What is the gap of LaNiBN? It has none, as it is a metal. B4Ru4Y has a gap of 0 eV. It is a metal. Another example is Bi(BO2)3, with a gap of 4.55 eV. NaB3P2S10 has a gap of about 3.42 eV. $E_g$(KSr4B3O9) = 3.91 eV. What is the gap of Sr3B6Rh8? It has none, as it is a metal. BMo2 has no gap: it is a metal. YbNi2B2C is a metal ($E_g$ = 0 eV). The gap of AlSnBO4 is approximately 3.73 eV. The gap of CePt3B is 0 eV, as it is metallic.